Another example is AgAsSe2, with a band gap of about 0.9 eV. UAs2 is metallic, so its band gap is 0 eV. Na0.2K0.8AsSe2's band gap is approximately 2.07 eV. With a band gap of 0.93 eV, Zn3As2 is a semiconductor. B12As2 is a wide-gap material. Its band gap is about 3.47 eV. What is the band gap of ScAs? It has none, as it is a metal. CoAs has no band gap: it is a metal. AgAsS2 is known to have a band gap of around 2.08 eV. CdSiAs2 (Eg = 1.55 eV) is a semiconductor. Ca2CdAs2 (Eg = 1.0 eV) is a semiconductor.